The valence and conduction bands of C₂H₈CdI₂N₄S₂ are separated by 3.83 eV.

The conduction band of LaS0.108Se0.892F lies 2.23 eV above its valence band.

Dy₄GaSbS₉ has a bandgap of 2.58 eV.

Another example is In8S2.82Te12.18, with a bandgap of 1.12 eV.

PbGa₂GeS₆ exhibits a bandgap of about 2.37 eV.

Ba3In2O5Cu2S1.5Se0.5 exhibits a bandgap of 1.65 eV.

LiLa₃GeS₇ has a 3.02 eV bandgap.

Cu₂WS₄ (Eg = 2.1 eV) is a semiconductor.

The bandgap in BaSr₂Sc₂Cu₂S₂O₅ amounts to around 3.21 eV.

For CdDy₂S₄, Eg = 2.5 eV.